| Crystal | Band gap (eV) |
|---|---|
| LaS1.86Se0.14 | 2.5 |
| Cs2FeP2Se6 | 2.02 |